Experimental results

## Pb(Mo3S4)2 (R-3, from the heat capacity, on a single crystal)
Measured results
Sommerfeld coefficient: 100.5 mJ/(mol K²)

## La7Pd3 (P63mc, above 1.45 K, from the normal-state heat capacity, on a polycrystal)
Measured results
Sommerfeld coefficient: 50.2 mJ/(mol K²)

## Co (P63/mmc, from the low-temperature heat capacity)
Measured results
Sommerfeld coefficient: 4.38 mJ/(mol K²)

## Pd17Se15 (Pm-3m, from 2 to 15 K, by heat capacity, on a polycrystal)
Measured results
Sommerfeld coefficient: 22 mJ/(mol K²)

## Pr2Rh3Ge5 (Ibam, roughly, enhanced by low-lying crystal-field excitations, from the heat capacity, on a polycrystal)
Measured results
Sommerfeld coefficient: 162 mJ/(mol K²)

## LaInPt (P-62m, at a low temperature, from the heat capacity, on a polycrystal)
Measured results
Sommerfeld coefficient: 7.34 mJ/(mol K²)

## HfRe2 (P63/mmc)
Measured results
Sommerfeld coefficient: 11.04 mJ/(mol K²)

## Mn (P4132)
Measured results
Sommerfeld coefficient: 70 mJ/(mol K²)